Laboratory data

As2Te3 (C2/m, alpha, monoclinic) by measurement -> band gap 0.46 eV
Cd0.6Mg0.4Te (F-43m, free-exciton level from reflection and luminescence excitation spectra, 5 K) by measurement -> band gap 2.35 eV
Ti0.96Cu0.04O2 (I41/amd, diffuse reflectance) by measurement -> band gap 3.06 eV
CaSe (Fm-3m) by measurement -> band gap 3.85 eV
AlAs0.56Sb0.44 (F-43m, photoresponse edge, 295 K) by measurement -> band gap 1.64 eV
BaMn2Sb2 (I4/mmm, tetragonal ThCr2Si2-type, four-probe electrical resistivity) by measurement -> band gap 0.41 eV
Al0.24Ga0.76As (F-43m, photoluminescence) by measurement -> band gap 1.76 eV
Zn4B6O12Se (I-43m, optical) by measurement -> band gap 4.42 eV
Sn0.943In0.057S (Pnma, film, optical absorption) by measurement -> band gap 1.06 eV
Ag0.5Ga0.5Ge0.5Se2 (I-42d, UV-Vis diffuse reflectance) by measurement -> band gap 2.01 eV
Re3Se4Cl (P-1, scanning tunnelling spectroscopy) by measurement -> band gap 1.58 eV
Ca2InSbO6 (P21/c, powder, diffuse reflectance) by measurement -> band gap 4.5 eV
Sr3SbN (Pm-3m, powder, diffuse reflectance) by measurement -> band gap 1.15 eV
BiTeI (P3m1, trigonal layered ambient-pressure phase) by measurement -> band gap 0.38 eV
CaSnO3 (Pnma, powder, diffuse reflectance) by measurement -> band gap 4.4 eV
GeS0.65Se0.35 (Pnma, diffuse reflectance) by measurement -> band gap 1.44 eV
NiO (Fm-3m, rocksalt (cubic)) by measurement -> band gap 4.0 eV
Sn2S3 (Pnma, powder, optical measurement) by measurement -> band gap 1.14 eV
GaS (P63/mmc, layered hexagonal, photoconductivity spectroscopy) by measurement -> band gap 2.52 eV
Li0.5Zn0.5Ge1.5Ga0.5N3 (Cmc21, diffuse reflectance) by measurement -> band gap 3.27 eV
UO2 (Fm-3m, fluorite) by measurement -> band gap 2.0 eV
BaLi2GeSe4 (I-42m, powder) by measurement -> band gap 2.4 eV
CaO (Fm-3m) by measurement -> band gap 7.0 eV
CuSCN (P63mc, film, beta-CuSCN, UV-Vis-NIR transmittance and reflectance) by measurement -> band gap 3.97 eV